Reported measurements

- Cr (Im-3m, body-centred cubic): magnetic order (lab-measured) antiferromagnetic
- NdFe3(BO3)4 (R32, trigonal huntite-type, 20 K): magnetic order (lab-measured) antiferromagnetic
- NdCo2B2 (I4/mmm, of the Nd moments, by magnetic measurements, for Nd): magnetic order (lab-measured) ferromagnetic
- C2NiTm (Amm2, of the Tm moments, by magnetic susceptibility, on a polycrystal, at low temperature, for Tm): magnetic order (lab-measured) antiferromagnetic